| formula | unit cell, measured |
|---|---|
| TlIO3 (R3m, powder, 298 K) | a = 6.34 Å, c = 7.92 Å |